E_g(Sr3AlSb3) = 0.7 eV.

For Sr3Sc2Cu2Se2O5, the band gap is 2.9 eV.

It takes around 3.76 eV to lift an electron across the band gap of SrSn(PO4)2.

SrPbO3 (E_g = 1.76 eV) is a semiconductor.